Take the bandgap of ZnCaOS to be about 3.7 eV.

Take the bandgap of dirhodium trisulfide to be around 0.8 eV.

Another example is Na6ZnS4, with a bandgap of about 3.47 eV.

Osmium disulfide has a 2.0 eV bandgap.